lanthanum pentanickel
Gap: 0 eV

La₃Ru₈B₆
Gap: 0 eV

La₃NbO₇
Gap: 3.9 eV

LaZn
Gap: 0 eV

LaMo₆Se₈
Gap: 0 eV

LaS0.254Se0.746F
Gap: 2.28 eV

LaNi₂Ge₂
Gap: 0 eV

La₅Rh₄
Gap: 0 eV

Pb0.67La0.22TiO3
Gap: 3.26 eV

Ba₂LaBiO₆
Gap: 1.6 eV